SnSe0.8Te0.2 is characterized by a forbidden gap of 0.6 eV.

How wide is the forbidden gap in Cu2OSeO3? It's 2.5 eV.

GeS0.79Se0.21 (Eg = 1.49 eV) is a semiconductor.

With a forbidden gap of about 0.08 eV, TiSe2 is a narrow-gap material.